Table 3. Band-gap energy of some solids
Material	$E_g$ (eV)
Ca2BN2Cl	3.99
Ca2Sn	0.9
La2CaB10O19	8.3
CaO	7.0